Experimental results

In the laboratory, Bi2Ga4O9 (Pbam, 295 K) shows an elastic constant C44 of 68.4 GPa.